RbPbPSe₄ has a 2.07 eV band gap. Rubidium hexaiodotellurate(IV) (Rb₂TeI₆) is a semiconductor with a band gap of 1.43 eV.